{"formula": "Ca5V3O12F (P-1)", "source": "experimental", "unit cell": "13.58 Å³ per atom"}
{"formula": "NiH8C6N2O5 (P21/c, 293 K)", "source": "experimental", "unit cell": "9.63 Å³ per atom"}
{"formula": "Ce2P3Au (Pnma)", "source": "experimental", "unit cell": "a = 7.741 Å, b = 4.211 Å, c = 16.123 Å, 21.90 Å³ per atom"}
{"formula": "CoSb (P63/mmc)", "source": "experimental", "unit cell": "a = 3.9 Å, c = 5.172 Å, 17.03 Å³ per atom"}
{"formula": "C3H6O3N2 (P21/c, 300 K)", "source": "experimental", "unit cell": "10.08 Å³ per atom"}
{"formula": "Li5PS (Fm-3m, disordered anti-fluorite solid solution, 296 K)", "source": "experimental", "unit cell": "a = 5.9 Å"}
{"formula": "BaVO3 (P-3m1, 5-layer polytype, powder)", "source": "experimental", "unit cell": "a = 5.665 Å, c = 11.463 Å"}
{"formula": "H12C4N5Cl (P21/c, 100 K)", "source": "experimental", "unit cell": "9.00 Å³ per atom"}
{"formula": "Fe0.9Co0.1V2O4 (Fd-3m, 280 K)", "source": "experimental", "unit cell": "a = 8.463 Å"}
{"formula": "MnC5BrO5 (Pnma, 100 K)", "source": "experimental", "unit cell": "a = 11.625 Å, b = 11.332 Å, c = 6.04 Å, 16.58 Å³ per atom"}
{"formula": "C14H8S2 (P21/c, 123 K)", "source": "experimental", "unit cell": "a = 11.809 Å, b = 5.854 Å, c = 7.96 Å"}
{"formula": "GdS2 (P21/c)", "source": "experimental", "unit cell": "b = 3.936 Å"}